Reported measurements

When Be2BHO4 (Pbca) is measured, the unit cell is a = 4.43 Å, b = 9.75 Å, c = 12.23 Å, 8.3 Å³ per atom. When AmP (Fm-3m) is measured, the unit cell is a = 5.71 Å. When Na4GeO4 (P-1) is measured, the unit cell is a = 5.69 Å, b = 5.7 Å, c = 8.58 Å. Researchers measured C6H7O3F (P212121, 150 K) and found that its unit cell is a = 5.76 Å, b = 6.22 Å, c = 16.3 Å, 8.6 Å³ per atom. Researchers measured K2PbS2O8 (R-3m) and found that its unit cell is a = 5.5 Å, c = 20.86 Å, 14.0 Å³ per atom. Researchers measured V3Sn (Pm-3n) and found that its unit cell is a = 4.96 Å, 15.2 Å³ per atom. Researchers measured C3H2S (P-1, 140 K) and found that its unit cell is 11.9 Å³ per atom. When In5Se5Br (Pmn21) is measured, the unit cell is a = 4.09 Å, b = 9.33 Å, c = 15.25 Å, 26.5 Å³ per atom. Researchers measured Rb2Ta15O32 (R-3) and found that its unit cell is a = 7.82 Å, c = 35.93 Å. Researchers measured Ta2CrO6 (P42/mnm) and found that its unit cell is a = 4.75 Å, c = 9.3 Å, 11.6 Å³ per atom. When Si(Hg2S3)2 (Cc, powder) is measured, the unit cell is a = 12.3 Å, b = 7.1 Å, c = 12.28 Å. When Cs3Nb2S11 (P21/c) is measured, the unit cell is 29.5 Å³ per atom. When H2C2O (P21, 298 K) is measured, the unit cell is 10.9 Å³ per atom. Researchers measured TbVO4 (I41/amd) and found that its unit cell is a = 7.15 Å, c = 6.31 Å, 13.4 Å³ per atom. Researchers measured C2H8AsO6N (P21/c, 293 K) and found that its unit cell is 9.2 Å³ per atom. Researchers measured C10H10Cl10Cu3N2 (P-1, 150 K) and found that its unit cell is 14.9 Å³ per atom. When Na2MnH4Se2O10 (P21/c) is measured, the unit cell is 11.4 Å³ per atom. When Cs2Pd3S4 (Fmmm) is measured, the unit cell is a = 6.28 Å. When LiCa2Mn2Si5HO15 (P-1, 293 K) is measured, the unit cell is 11.2 Å³ per atom. When PuMoC2 (Pnma) is measured, the unit cell is a = 5.61 Å, b = 3.22 Å, c = 10.89 Å. Researchers measured GdRu4Sn6 (I-42m) and found that its unit cell is a = 6.85 Å. When Ho10Co3In10 (Pbam, powder) is measured, the unit cell is a = 25.4 Å, b = 23.95 Å, c = 3.57 Å. When Mg4Nb2O9 (P-3c1) is measured, the unit cell is a = 5.16 Å, c = 14.03 Å, 10.8 Å³ per atom. Researchers measured TiNb3S6 (P6322) and found that its unit cell is a = 5.74 Å, c = 12.42 Å. When K2ZrGe2O7 (C2/c) is measured, the unit cell is 14.4 Å³ per atom. When Y2NCl3 (Pbcn) is measured, the unit cell is a = 12.76 Å, b = 6.68 Å, c = 6.1 Å. When MnTe6O13 (R-3, 298 K) is measured, the unit cell is a = 10.25 Å, c = 19.22 Å, 14.6 Å³ per atom. When Y4O4Se2.83 (Cmcm, 295 K) is measured, the unit cell is c = 4.12 Å. Researchers measured H4C2SeSO2 (Pc, 173 K) and found that its unit cell is 11.9 Å³ per atom. Researchers measured LaTi0.5Ni0.5O3 (Pnma) and found that its unit cell is c = 5.52 Å. When ThIr2 (Fd-3m) is measured, the unit cell is a = 7.66 Å, 18.7 Å³ per atom. Researchers measured CaPSe3 (P21/c) and found that its unit cell is 24.9 Å³ per atom.